| Crystal | Forbidden gap (eV) |
|---|---|
| Pb₄SCl₆ | 2.5 |
| CdCl₂ | 6.4 |
| Cs₂KBiCl₆ | 3.35 |
| CoSbS | 0.69 |
| CeCo₃B₂ | 0 |
| SmCo₉Si₄ | 0 |
| Co₃B | 0 |
| CoAs₂ | 0.35 |
| CoSe₂ | 0 |
| LuCoC₂ | 0 |